Consider Li2Cd3(SeO3)4, which has a forbidden gap of approximately 4.88 eV. Cd0.2945Hg0.7055Te is a narrow-gap material. Its forbidden gap is 0.22 eV.